CeRh3B2 is a metal, with no band gap.

Sr2Co(BO3)2's band gap is 3.5 eV.

Boron trioxide ($E_g$ = 9.0 eV) is an insulator.

Take the band gap of B4.3C to be around 2.09 eV.